The valence and conduction bands of Gd2MoO6 are separated by 3.28 eV. The conduction band of Mo4Ru2Se8 lies approximately 1.3 eV above its valence band. For Dy2Mo2O7, the gap is around 0.17 eV. Cadmium telluromolybdate (CdMoTeO6) has a gap of 3.59 eV. Bi2MoO6 is a semiconductor whose gap is 2.7 eV. Molybdenum(IV) telluride (E_g = 1.0 eV) is a semiconductor. For SiMo3, the gap is zero. Mo0.91W0.09Te2 is a semiconductor with a gap of about 0.98 eV. Consider NiMoO4 (C2/m), which has a gap of 2.2 eV. MoBe12 is a metal, with no gap.